GeIrZr is a metal, with no forbidden gap. The forbidden gap of germanium monotelluride is 0.7 eV.